Consider GaAs0.25Sb0.75, which has a forbidden gap of 0.68 eV.

What is the forbidden gap of Sb0.4Bi0.6SeI? It is around 1.34 eV.